The band gap is 1.35 eV for indium(III) phosphide, 2.21 eV for ZnP2 (P41212), 0 eV for Nb3P, 0 eV for Ca2Cu6P5, 1.9 eV for Si4P4Ru and 0.9 eV for CuGe2P3.